Values from experiment

| compound | isomer shift [mm/s], measured |
|---|---|
| Li5Sn2 (R-3m, against BaSnO₃, at room temperature, by Mössbauer spectroscopy, for Sn) | 2 |
| SnSe (Pnma, give or take 0.04, against BaSnO₃, at 80 K, by Mössbauer spectroscopy, for Sn) | 3.3 |